Laboratory data

composition	unit cell (measured)
C8H5CuN7O2 (P-1, 294 K)	11.48 Å³ per atom
GaPH4O6 (Pbca)	a = 8.619 Å, b = 9.762 Å, c = 9.926 Å, 8.70 Å³ per atom
Na4Zr2Si3O12 (R3c)	a = 9.188 Å, c = 22.203 Å, 12.88 Å³ per atom
V0.926Mo0.074S2 (P-3m1, nanostructure)	c = 5.84 Å
Ca2CrN3 (P-1, 173 K)	13.78 Å³ per atom
BaCeI4 (C2/c)	c = 7.352 Å
NaPH6NO4F (Pc, 299 K)	9.63 Å³ per atom
Na3Li3Fe2F12 (Ia-3d)	a = 12.387 Å, 11.88 Å³ per atom